For UNi2In, the energy gap is zero. For InTlSnS4, Eg = 1.8 eV. Niobium indium carbide has an energy gap of 0 eV. It is a metal. Eg(indium(I) bromide) = 2.13 eV.